LaFe₂As₂ has no band gap: it is a metal. Ge₂Ir₂La is a metal (E_g = 0 eV). KLaTiO₄ has a band gap of about 4.09 eV. LaGa₂ is a metal (E_g = 0 eV).